BaZr0.92Fe0.08O3 is a wide-gap material. Its band gap is 3.2 eV.

The valence and conduction bands of Ba3GeTeS4 are separated by around 2.5 eV.

The band gap of BaPt4Ge12 is 0 eV, as it is metallic.

How wide is the band gap in Ba2SnSe3F2? It's approximately 2.49 eV.

CsBa2Nb3O10 is characterized by a band gap of 3.25 eV.

Ba2Bi3 is a metallic conductor, and has no band gap.